Lithium manganate is known to have an energy gap of 1.2 eV. For ScCuCa0.03O2, E_g = 3.9 eV. The energy gap of cupric selenite is around 3.9 eV. Lead tetroxide (Pb3O4) is characterized by an energy gap of 2.14 eV.